Reported measurements

[measured] Sn (Im-3m, polycrystal, 295 K): Approximate pressure at which bcc Sn begins to transform to hcp on compression at room temperature, over runs in several pressure media; the two phases then coexist to at least 230 GPa: value = 160 GPa
[measured] Zr (P6/mmm): Pressure at which the omega phase transforms to the bcc beta phase in Zr with 20 at.% Hf, marked by a jump in superconducting Tc; it rises with Hf content (40.9 GPa at 33 at.% Hf): value = 35 GPa
[measured] ScF3 (Pm-3m, powder, 298 K): Approximate pressure of the cubic-to-rhombohedral tilting transition at room temperature with 10% of Sc replaced by Zr (with interstitial F); up from about 0.7 GPa in undoped ScF3: value = 0.75 GPa
[measured] TiO2 (P21/c, powder, baddeleyite-type to TiO2-OI, 300 K): baddeleyite-type (P21/c) to TiO2-OI (Pbca), onset on compression: value = 33 GPa
[measured] TiH2 (I4/mmm): Pressure up to which TiH2 keeps its tetragonal I4/mmm structure with no further transition (highest pressure reached, so a lower bound; non-hydrostatic compression run): value = 90 GPa
[measured] Br (Cmce): Approximate pressure at which compressed solid molecular bromine becomes metallic (its band gap having fallen to zero), as proposed from electrical conductivity experiments: value = 60 GPa
[measured] Sr2IrO4 (I41/acd, powder, tetragonal I41/acd to orthorhombic Pbca, 300 K): I41/acd to Pbca, onset on compression: value = 40.6 GPa
[measured] TiO2 (Pnma): Resistance of the volume of cotunnite-type TiO2 to pressure, K0 = -V dP/dV extrapolated to zero pressure (positive: the cell shrinks), from a Birch-Murnaghan fit to quasi-hydrostatic compression up to about 70 GPa with V0 = 15.09 cm3/mol: value = 309 GPa
[measured] YVO4 (I41/amd, powder, zircon to scheelite): zircon-to-scheelite transition on compression, non-reversible: value = 8.5 GPa
[measured] Sr2FeO4 (I4/mmm, powder, 3 K): Upper bound on the pressure at which the spin spiral gives way to ferromagnetic order at 3 K: the spiral is still present at 5 GPa and the order is ferromagnetic at 8 GPa: value = 8 GPa
[measured] PbF2 (Fm-3m): Approximate hydrostatic pressure needed to change fluorite (beta) PbF2 to the orthorhombic (alpha, Pnma) form, a sluggish transition: value = 0.4 GPa
[measured] HfGeO4 (I41/a, powder): Isothermal bulk modulus B0 = -V dP/dV at zero pressure, from the fall of the scheelite cell's volume under pressure up to 19.0 GPa, with no phase transition (positive: the volume shrinks): value = 242 GPa
[measured] Cu (Fm-3m, powder): Hydrostatic pressure per unit fractional decrease of the cell volume of fcc copper (bulk modulus, -V dp/dV), from a linear fit of cell volume against pressure between 5 and 33 MPa (positive means the volume falls as pressure rises; uncertainty 13 GPa): value = 139 GPa
[measured] SrCuO2 (P4/mmm, powder): Bulk modulus B = -dp/dlnV (V the unit-cell volume) of infinite-layer Sr0.9La0.1CuO2 under hydrostatic pressure near zero pressure; positive means the cell shrinks, by about 0.85% per GPa: value = 117 GPa
[measured] SiC (F-43m, powder, 300 K): Bulk modulus of the high-pressure rocksalt (B1) phase of SiC, extrapolated to zero pressure from 300 K compression data (third-order Birch-Murnaghan fit, K0' = 3.1, V0 = 66.3 A^3 per cell); it is higher than the 224 GPa found for zinc blende SiC in the same study: value = 323 GPa
[measured] LaPt2Si2 (P4/nmm, CaBe2Ge2-type tetragonal): critical pressure where CDW order vanishes: value = 2.4 GPa
[measured] Lu2S3 (R-3c): Applied pressure (compression in a high-pressure experiment, not uniaxial stress) above which corundum-type Lu2S3 transforms reversibly to the cubic Th3P4 structure: value = 5 GPa
[measured] IrO2 (P42/mnm, powder, rutile to orthorhombically distorted rutile, 300 K): onset of orthorhombic distortion on compression: value = 15 GPa
[measured] SrFeO2 (P4/mmm, powder, infinite-layer): antiferromagnetic insulator to metal: value = 34 GPa
[measured] SrCu2(BO3)2 (I-42m, tetragonal to monoclinic): tetragonal to monoclinic structural transition: value = 4.7 GPa
[measured] CaFeAsF (Cmme, powder, orthorhombic to monoclinic, 40 K): orthorhombic Cmma to monoclinic P112/n, increasing pressure: value = 13.7 GPa
[measured] Mg2FeH6 (Fm-3m, powder): Resistance of the cubic cell volume to pressure, K0 = -V dP/dV at zero pressure (positive: the volume shrinks as pressure rises), from a Birch-Murnaghan fit over 0-10.5 GPa with K0' fixed at 4 and V0 = 267.62 A^3: value = 75.35 GPa
[measured] ScVO4 (I41/amd, powder): Pressure at which the irreversible zircon-to-scheelite transition of ScVO4 begins on increasing hydrostatic pressure, from the first scheelite Raman bands: value = 8.2 GPa
[measured] ZrO2 (P42/nmc, nanostructure, 295 K): Pressure at which the continuous transformation of undoped tetragonal ZrO2 to the cubic fluorite structure appears complete, on compression at room temperature: value = 30 GPa
[measured] Ag2Se (P212121): Approximate pressure at which the band gap of Ag2Se closes on compression, as the narrow-gap semiconducting P212121 phase I transforms to the Pnma phase II, which is metallic by the temperature dependence of its resistivity: value = 7.5 GPa